CsBa2Nb3O10
Bandgap: 3.25 eV

BaHfN2
Bandgap: 2.17 eV